Laboratory data

| formula | unit cell, experimental |
|---|---|
| Sm2AlO4F (P21/c, 298 K) | 13.61 Å³ per atom |
| Zr4Co2N (Fd-3m, powder) | a = 12.16 Å |
| TlBS3 (P21/c) | 21.44 Å³ per atom |
| K2LiAlF6 (R-3m) | a = 5.617 Å |